Values from experiment

- BaSnO3 (Pm-3m, polycrystal, 95% dense): bulk modulus (lab-measured) 146 GPa
- Li (Im-3m): bulk modulus (lab-measured) 13 GPa